Reported measurements

compound, source, unit cell
KSn (I41/acd), lab-measured, "a = 11.42 Å, c = 18.57 Å, 37.84 Å³ per atom"
"Sr2Cu3(SO)2 (I4/mmm, powder, 295 K)", lab-measured, "a = 3.92 Å, c = 18.201 Å"
"C4HO3N7 (P21/c, 298 K)", lab-measured, 12.90 Å³ per atom
"C6BrF4 (P21/c, 291 K)", lab-measured, 14.81 Å³ per atom
TmPo (Fm-3m), lab-measured, a = 6.256 Å
"CeAg2Ge2 (I4/mmm, powder, tetragonal ThCr2Si2-type, 300 K)", lab-measured, "a = 4.301 Å, c = 10.973 Å"
Fe2CuH4O2F8 (C2/c), lab-measured, 10.84 Å³ per atom
"Ba2NiOsO6 (Fm-3m, powder, 295 K)", lab-measured, a = 8.043 Å
CsBi3S5 (Pnma), lab-measured, "a = 12.098 Å, b = 4.064 Å, c = 21.098 Å, 28.82 Å³ per atom"
"MgTi2O4 (Fd-3m, powder, cubic spinel, 275 K)", lab-measured, a = 8.496 Å
ScPd3 (Pm-3m), lab-measured, "a = 3.958 Å, 15.50 Å³ per atom"
Mg0.92Al0.08B2 (P6/mmm), lab-measured, "a = 3.079 Å, c = 3.504 Å"
YbTe (Fm-3m), lab-measured, a = 6.357 Å
BaAu0.36In1.64 (Imma), lab-measured, "a = 5.104 Å, b = 8.461 Å, c = 8.58 Å"
"MoTe2 (Pmn21, orthorhombic Td)", lab-measured, "a = 3.477 Å, b = 6.335 Å, c = 13.883 Å"
"CuMnSb (F-43m, cubic half-Heusler)", lab-measured, a = 6.088 Å